Sr₂SnSe₃F₂ has a forbidden gap of approximately 2.24 eV.

SnS1.74Se0.26 is a semiconductor with a forbidden gap of about 1.92 eV.

Nb₄Sn is a metal, with no forbidden gap.

The forbidden gap in Cs2SnCl2.97Br3.03 amounts to around 3.59 eV.